It takes 3.46 eV to lift an electron across the energy gap of Na0.5Bi2.5Nb2O9. The accepted value for the energy gap of AgPbBiSe3 is 0.48 eV. The energy gap of Mg3Sb1.1Bi0.9 is around 0.24 eV. The energy gap of potassium bismuthate is 2.04 eV. Bismuth thiobromide is a semiconductor. Its energy gap is 1.88 eV. The energy gap of Bi4Rh is 0 eV, as it is metallic. BiOBr0.625I0.375's energy gap is 1.84 eV. The energy gap of holmium bismuthide is 0 eV, as it is metallic. With an energy gap of about 2.67 eV, Cs3Bi2Br6.75Cl2.25 is a semiconductor. Bi3Ni is a metallic conductor, and has no energy gap.